Some typical values of the band gap are 0 eV for TaSb₂, 0 eV for PtTa, 4.7 eV for LiTaO₃, 3.5 eV for KBa₂Ta₃O₁₀, 0 eV for SnTaS₂ and 3.57 eV for KTaO₃ (perovskite).